Some typical values of the gap are 2.4 eV for CdTm₂S₄, 0 eV for TmMo₆S₈, 0 eV for UB₁₂, 0 eV for URhSi, 0 eV for UCu₅, 0 eV for UAs, 0 eV for UMn₂, 0 eV for UPd₂In, 0 eV for UGa₂ and 0 eV for UNi₂Ge₂.